Na2SrGeS4 is known to have a band gap of 3.8 eV. With a band gap of about 2.2 eV, Cu3NaSn2O6 is a semiconductor. How wide is the band gap in Na0.75Cu0.25In5S8? It's 1.85 eV. The band gap of NaHfCuSe3 is 1.3 eV.